InRh2U2
Bandgap: 0 eV

La2Rh3Si5
Bandgap: 0 eV

Rh3Th7
Bandgap: 0 eV

LaRhSn
Bandgap: 0 eV

Ce5Rh4
Bandgap: 0 eV

NpRh3
Bandgap: 0 eV

Rh7B3
Bandgap: 0 eV

YRh3B
Bandgap: 0 eV

Rh3La7
Bandgap: 0 eV

RhSn2
Bandgap: 0 eV